The conduction band of Cu2CdGeS3.2Se0.8 lies around 1.88 eV above its valence band.

The bandgap in HfS0.8Se1.2 amounts to about 1.54 eV.

The bandgap of Sn₄Se₃S is approximately 0.94 eV.

Cd₂GaAgS₄ exhibits a bandgap of around 2.28 eV.

Take the bandgap of KFeS₂ to be approximately 0.35 eV.

LiInS₂ has a bandgap of around 3.57 eV.